Reported measurements

Measurements on Mg3As2 (Ia-3) yield a unit cell of a = 12.33 Å, 23.4 Å³ per atom. Measurements on CdB2F8 (Pbca, 293 K) yield a unit cell of a = 8.75 Å, b = 13.22 Å, c = 9.13 Å, 12.0 Å³ per atom. Measurements on C6H14Fe2N4O4S2 (P-1) yield a unit cell of a = 5 Å, b = 7.96 Å, c = 9.47 Å. Measurements on ZnO (P63mc, powder, wurtzite (B4), 300 K) yield a unit cell of a = 3.25 Å, c = 5.21 Å.